InPd
Bandgap: 0 eV

In2Te3
Bandgap: 1.0 eV

NaInSnS4
Bandgap: 2.4 eV

In6S7
Bandgap: 0.64 eV

In0.7Ga0.3As
Bandgap: 0.58 eV

Cd3In2Te6
Bandgap: 1.16 eV

Ga0.6In1.4Se3
Bandgap: 2.09 eV

Ba2InSbSe5
Bandgap: 1.92 eV

InMo3Se3
Bandgap: 0 eV

Li2In2GeSe6
Bandgap: 2.3 eV